Laboratory data

| compound | unit cell, lab-measured |
|---|---|
| GaAgS2 (I-42d) | a = 5.743 Å, c = 10.26 Å, 21.15 Å³ per atom |
| C4H4Al2Br6N2 (P21/c, 123 K) | a = 6.969 Å, b = 15.893 Å, c = 7.506 Å |
| CeB4 (P4/mbm) | a = 7.205 Å, c = 4.09 Å, 10.62 Å³ per atom |
| SbCl5 (P63/mmc) | a = 7.414 Å, c = 7.94 Å |
| BaGe3 (I4/mmm, powder) | a = 7.824 Å, c = 12.784 Å |
| Li2Pt3B (P4332) | a = 6.755 Å |
| La1.67Ca0.33NiO4 (I4/mmm, powder, tetragonal K2NiF4-type, 300 K) | a = 3.822 Å, c = 12.594 Å |
| BaTiCu4P4O17 (P4212, powder, tetragonal, 300 K) | a = 9.608 Å, c = 7.124 Å |